[measured] RbClO4 (Pnma, for ⁸⁷Rb, by nuclear magnetic resonance, on a single crystal, for Rb): quadrupole coupling = 3.3 MHz
[measured] Bi2Ga4O9 (Pbam, for ²⁰⁹Bi, at 77 K, by nuclear quadrupole resonance, on a powder, for Bi): quadrupole coupling = 608.3 MHz